Laboratory data

formula	unit cell (experimental)
H10C4O (P1, 110 K)	8.0 Å³ per atom